| Material | Forbidden gap (eV) |
|---|---|
| KTbSe₄ | 1.65 |
| KHfCuSe₃ | 1.3 |
| K₂Sn₂S₅ | 2.36 |
| KC₃ | 0 |